It takes approximately 2.17 eV to lift an electron across the band gap of K2Cu2ThS4. How wide is the band gap in tetrapotassium hexaniobate (K4Nb6O17)? It's around 3.3 eV. KCuCe2S6's band gap is around 1.8 eV. K2Ag2SnS4 is characterized by a band gap of 2.66 eV. K3GeS3(OH)(H2O) is characterized by a band gap of approximately 3.7 eV. For K2TiCu2S4, $E_g$ = 2.04 eV. Consider KSbS2, which has a band gap of around 1.67 eV. K2BaSnS4 is a wide-gap material. Its band gap is around 3.09 eV. How wide is the band gap in K2Fe4O7? It's 1.44 eV. The band gap of K2Sn2S8 is 2.16 eV.